RbScS2 (R-3m) | experimental | unit cell c = 22.656 Å
Li4GaSbO6 (C2/c, 298 K) | experimental | unit cell a = 5.131 Å, b = 8.879 Å, c = 9.861 Å